Ag₃AuSe₂'s band gap is approximately 0.9 eV. The conduction band of AuSe lies 0.6 eV above its valence band. Au has no band gap: it is a metal. What is the band gap of AuGa₂? It has none, as it is a metal.